CeNiGe3 is a metal, with no band gap. The band gap of NiTe2 is 0 eV, as it is metallic. For NiCo2S4, the band gap is zero. For NiAl3, the band gap is zero. ErNi2B2C is a metal (E_g = 0 eV). What is the band gap of Cu0.8Ni0.2? It has none, as it is a metal. ThNi2Al3 is a metal, with no band gap. Ni3Mn is metallic, so its band gap is 0 eV. For La7Ni3, the band gap is zero. YNi4B is a metal (E_g = 0 eV).